| compound | ordered moment [μB], lab-measured |
|---|---|
| Fe2RuGe (F-43m, disordered inverse Heusler (XA, Hg2CuTi type), for Fe, 300 K) | 2.49 |
| CeCoGe (P4/nmm, powder, for Ce, 1.5 K) | 0.38 |